Table 7. Bandgap of some solids
Material	Eg (eV)
Ag6HgSiSe6	1.0
KHgSb	0.2